Table 6. Bandgap of some solids
Material	E_g (eV)
Hg₃Se₂Cl₂	3.2
KH₃(SeO₃)₂	4.88
ZrSe₂	1.2
SnS1.7Se0.3	1.87
PrLuSe₃	1.56
Ga2Se0.6Te2.4	1.2
SrGeOSe₂	3.16
AuSe	0.6
NdSe	0
Hg0.316Cd0.684Se	1.03